Measured properties

[experimental] KF (Fm-3m): unit cell = a = 5.344 Å, 19.07 Å³ per atom
[experimental] Eu4Ir (I41/amd): unit cell = a = 9.326 Å, c = 8.572 Å, 37.28 Å³ per atom